Experiments find that GaP (F-43m) has an elastic constant C11 of 140.5 GPa.

Experiments find that KNO3 (Pnma) has an elastic constant C11 of 20.37 GPa.

Experiments find that URu2Si2 (I4/mmm, 4.2 K) has an elastic constant C11 of 268 GPa.

Experiments find that SiC (F-43m) has an elastic constant C11 of 395 GPa.

Experiments find that CrCoNi (Fm-3m) has an elastic constant C11 of 249 GPa.

Experiments find that Mg0.98Mn0.02O2H2 (P-3m1, brucite, trigonal, 300 K) has an elastic constant C11 of 159 GPa.

Experiments find that AlPO4 (P3121) has an elastic constant C11 of 64 GPa.

Experiment gives InP (F-43m) an elastic constant C11 of 100 GPa.

Experiment gives Sr(NO3)2 (Pa-3, 298 K) an elastic constant C11 of 42.81 GPa.

Experiments find that KCl (Fm-3m, at room temperature, on a single crystal) has an elastic constant C11 of 40.3 GPa.

Experiment gives CsNiCl3 (P63/mmc, 295 K) an elastic constant C11 of 37.7 GPa.

Experiment gives Re (P63/mmc) an elastic constant C11 of 616 GPa.